In1.6Ga0.4HgSe4 is known to have a band gap of around 1.69 eV. The band gap of InHg is 0 eV, as it is metallic. For Hg0.85Mn0.15Se, $E_g$ = 0.41 eV. What is the band gap of Hg₃K? It has none, as it is a metal.